{"formula": "SrFeO3 (Pm-3m, film): Onset of the higher absorption band (O 2p/Fe eg to empty minority-spin Fe t2g, not the fundamental gap) with 20% of the Sr replaced by La, up from 1.05 eV in undoped SrFeO3", "source": "experimental", "value [eV]": 1.26}
{"formula": "TiO2 (I41/amd, film): Red shift of the optical absorption edge of oxygen-deficient anatase TiO2 after implanting 1e17 N ions/cm2 (70 keV, about 128 nm deep) and annealing, relative to the undoped oxygen-deficient film; positive means the edge moves to lower energy", "source": "experimental", "value [eV]": 0.08}
{"formula": "GaN (P63mc, wurtzite, 4.2 K): exciton deformation potential C2 = D2 - act", "source": "experimental", "value [eV]": 11.2}
{"formula": "BaSnO3 (Pm-3m, film): Reduction enthalpy of BaSnO3: the enthalpy to form one doubly charged O vacancy and two conduction electrons, releasing half an O2 molecule (positive means it costs energy; uncertainty 0.10 eV; data from 900 to 1000 K)", "source": "experimental", "value [eV]": 3.57}
{"formula": "Sb2Se3 (Pnma, film): Band-gap bowing parameter b of Sb2(S1-xSex)3 over the whole range x = 0 to 1 (positive: the gap lies b·x(1-x) below the straight line between Sb2Se3 and Sb2S3)", "source": "experimental", "value [eV]": 0.118}
{"formula": "ZnSe (F-43m, 295 K): Energy of the localized level of O on a Se site above the conduction-band edge of ZnSe, from a band-anticrossing fit to gaps measured at 295 K for x up to 0.0135 (positive means inside the conduction band)", "source": "experimental", "value [eV]": 0.22}
{"formula": "C (P6/mmm, film, 1 layer): Effective binding energy of hydrogen (deuterium, 1.9e13 per cm2, left from growth) in monolayer graphene on oxide-free Si, from thermal effusion with an assumed attempt frequency of 1e13 per s. Positive is the energy needed to release the hydrogen. It includes kinetic barriers, and the binding site was not identified", "source": "experimental", "value [eV]": 1.97}
{"formula": "GaAs (F-43m, film): Approximate room-temperature absorption band gap of GaAs alloyed with several percent Se (layers with 2.42% and 8.15% Se, as estimated from the lattice constant); it lies below the gap of pure GaAs and shows no clear dependence on Se content", "source": "experimental", "value [eV]": 1.24}